Consider Bi2Te2.1Se0.9, which has a forbidden gap of 0.33 eV. Zn₂Te₃O₈'s forbidden gap is about 3.75 eV. The forbidden gap is 2.7 eV in Hg₃Te₂Br₂, against 0.64 eV in SnSe0.7Te0.3. Rh₂Te is metallic, so its forbidden gap is 0 eV. What is the forbidden gap of Cd₅Te₄Se? It is 1.43 eV.